Dysprosium oxychloride (DyOCl) is an insulator. Its bandgap is around 5.72 eV.

Sr2Ni0.6Zn0.4TeO6 is characterized by a bandgap of 3.8 eV.